Band gap
- Mg₂Ge: 0.54 eV
- MgYb₂S₄: 2.5 eV
- Mg(ScSe₂)₂: 2.3 eV
- MgZn₂: 0 eV